HoFe0.5Cr0.5O3
Band-gap energy: 1.94 eV

HoNi0.92Sb
Band-gap energy: 0.15 eV

Ho2S3
Band-gap energy: 2.58 eV

HoMo6S8
Band-gap energy: 0 eV

HoFeO3
Band-gap energy: 2.07 eV

HoBi
Band-gap energy: 0 eV